Laboratory data

| composition | ordered moment [μB], experimental |
|---|---|
| TbCo2B2C (I4/mmm, for Tb) | 7.6 |